- Zn (P63/mmc, 300 K): Second pressure derivative d²(ln ν)/dP², at P = 0, of the logarithm of the Raman-active E2g phonon frequency of hcp Zn (71.1 cm-1 at ambient pressure, initial d(ln ν)/dP 0.05315 per GPa), from a fit to data up to 58 GPa at 300 K; negative means the stiffening slows as pressure rises: value (measured) -0.00728 1/GPa^2
- Cs(OsO3)2 (Fd-3m, polycrystal): Quadratic coefficient beta of the volume compression of cubic CsOs2O6, in dV/V0 = -alpha*P + beta*P^2 fitted up to 7 GPa with alpha = 0.00756 per GPa (positive beta means the shrinkage slows as pressure rises): value (measured) 0.000198 1/GPa^2